Bandgap
- BaRh₂: 0 eV
- BaHgSe₂: 1.56 eV